Table 9. Band gap of some solids
Material	E_g (eV)
CaSe	3.85
FeAsSe	0.6
Gd₄Ti(SeO)₄	0.38
La₄Se₃O₄	1.89